Measured properties

- URhSi (Pnma, from the critical behavior of magnetisation, on a single crystal): Curie temperature (lab-measured) 10 K
- AsCoMn (Pnma): Curie temperature (lab-measured) 350 K
- TmAl2 (Fd-3m, from the magnetisation at 100 Oe, on a polycrystal): Curie temperature (lab-measured) 3.8 K
- MnGaGe (P4/nmm, by magnetic measurements): Curie temperature (lab-measured) 458 K
- MnCr2O4 (Fd-3m, roughly): Curie temperature (lab-measured) 48 K
- UGa2 (P6/mmm): Curie temperature (lab-measured) 125 K
- NdCrGe3 (P63/mmc, of the Cr moments, by neutron diffraction, on a powder, for Cr): Curie temperature (lab-measured) 122 K
- CaCu3Ge4O12 (Im-3, give or take 0.6, by Kouvel–Fisher analysis of magnetisation, on a polycrystal): Curie temperature (lab-measured) 12 K
- GdRh (Pm-3m, by magnetic measurements): Curie temperature (lab-measured) 24 K
- ScFe2 (P63/mmc, by magnetometry): Curie temperature (lab-measured) 545 K
- GdN (Fm-3m, roughly): Curie temperature (lab-measured) 69 K
- Th2Fe17 (R-3m): Curie temperature (lab-measured) 295 K
- Fe3O4 (Fd-3m): Curie temperature (lab-measured) 858 K
- NaCrGe2O6 (C2/c, by magnetometry, on a powder): Curie temperature (lab-measured) 6 K
- Ce3S4 (I-43d, roughly): Curie temperature (lab-measured) 7.2 K
- EuCu5 (P6/mmm): Curie temperature (lab-measured) 57 K
- O7V2Yb2 (Fd-3m, of the V moments, by magnetic susceptibility and neutron scattering, on a single crystal, for V): Curie temperature (lab-measured) 70 K
- BaIrO3 (C2/m, for the onset of weak ferromagnetism, from magnetisation and resistivity, on a single crystal): Curie temperature (lab-measured) 175 K
- Gd3CoNi (C2/m, of the Gd moments, by magnetisation measurements, on a polycrystal, for Gd): Curie temperature (lab-measured) 176 K